Reported measurements

Ni (Fm-3m, film): First-order (zero-strain) magnetoelastic coupling coefficient B2 of fcc Ni, experimental value: the slope of the magnetic anisotropy energy density with shear strain in the cubic axes, with E = 2 B2 (a1 a2 e12 + a2 a3 e23 + a3 a1 e31), a the direction cosines of the magnetisation, e the tensor strain and tensile strain positive. A positive value means that stretching along [110] and compressing along [1-10] makes [110] the harder of the two. It is a general cubic coefficient, one of the two (with B1) that set the linear response to biaxial (110) strain, and was not measured on a (110)-strained sample by measurement -> value 10 MJ/m3